{"formula": "LiGaSe2 (I-42d, powder)", "source": "measured", "unit cell": "a = 5.861 Å, c = 10.728 Å"}
{"formula": "CaTiF5 (C2/c)", "source": "measured", "unit cell": "b = 6.614 Å"}
{"formula": "Mg0.956Fe2.044O4 (Fd-3m, 296 K)", "source": "measured", "unit cell": "a = 8.384 Å"}
{"formula": "ZnGeAs2 (F-43m)", "source": "measured", "unit cell": "a = 5.646 Å"}